Experimental results

C9H6CrO3 (P21/m) | experimental | highest zone-centre phonon 3105 cm⁻¹
Cs2PdBr6 (Fm-3m, powder) | experimental | highest zone-centre phonon 255 cm⁻¹
CdF2 (Fm-3m, 300 K) | experimental | highest zone-centre phonon 315 cm⁻¹
In0.65Ga0.35As (F-43m, 295 K) | experimental | highest zone-centre phonon 250.5 cm⁻¹
SnSb2Te4 (R-3m, rhombohedral septuple-layer, 300 K) | experimental | highest zone-centre phonon 162.4 cm⁻¹
CePO4 (P21/c, powder, monoclinic (monazite type)) | experimental | highest zone-centre phonon 1091 cm⁻¹
BAs (F-43m, zinc blende) | experimental | highest zone-centre phonon 697.7 cm⁻¹
Sr2Fe0.25Ni0.75Te0.91O6 (C2/m, 295 K) | experimental | highest zone-centre phonon 757 cm⁻¹
SrFe12O19 (P63/mmc, film, hexagonal M-type hexaferrite, 300 K) | experimental | highest zone-centre phonon 734 cm⁻¹
NaO2 (Pa-3) | experimental | highest zone-centre phonon 1155 cm⁻¹
Br (Cmce) | experimental | highest zone-centre phonon 302 cm⁻¹
TeO2 (P41212, at 85 K, by Raman scattering, on a single crystal) | experimental | highest zone-centre phonon 786 cm⁻¹